ZnFe2O4 has a band gap of around 1.9 eV. Take the band gap of ZnSnO3 to be about 3.5 eV. The band gap of WO3 is about 2.7 eV. TiOCl is known to have a band gap of approximately 1.8 eV. What is the band gap of SbO2? It is approximately 3.26 eV. How wide is the band gap in EuV2BiO8? It's 2.64 eV. PrCrO3 is a wide-gap material whose band gap is about 3.2 eV. The valence and conduction bands of Zn2SiO4 are separated by about 5.4 eV. La3InO is metallic, so its band gap is 0 eV. Consider NdGaO3, which has a band gap of around 3.8 eV.